How wide is the gap in Ti0.77Ge0.23O2? It's 3.03 eV. Magnesium dititanate (MgTi2O5) is a wide-gap material whose gap is 3.6 eV. Sm2Ti2S2O5 is a semiconductor with a gap of around 2.0 eV. Ba0.6Sr0.4TiO3 (E_g = 3.1 eV) is a wide-gap material. Gd2Ti2S2O5 (E_g = 1.88 eV) is a semiconductor. The accepted value for the gap of Cs2TiBr2I4 is 1.04 eV. Ba2ZrTiO6 has a 3.3 eV gap. KTiNbO5 exhibits a gap of about 3.6 eV. LiCu3TiTe4 has a gap of around 1.34 eV. PRuTi is metallic, so its gap is 0 eV.